The band gap of lead hexaferrite (2.3 eV) is narrower than that of CsPb2Br5 (3.4 eV).

The accepted value for the band gap of lead(II) sulfide is 0.41 eV.

PbSb2S4 exhibits a band gap of around 1.13 eV.

Another example is PbTe0.45Se0.35S0.2, with a band gap of 0.34 eV.

Lead bismuth oxybromide (PbBiO2Br) possesses a band gap of approximately 2.47 eV.

The accepted value for the band gap of PbBi4Te7 is 0.2 eV.

SnPbO3 is characterized by a band gap of 2.8 eV.

PbBi2Te4 is known to have a band gap of approximately 0.2 eV.

K2Pb3C3O9F2 exhibits a band gap of about 4.32 eV.